Measured properties

Sb2S3 (Pnma, film, orthorhombic stibnite, spectroscopic ellipsometry with Tauc analysis) | experimental | band gap 1.7 eV
MgCr2O4 (Fd-3m, nanostructure) | experimental | band gap 3.0 eV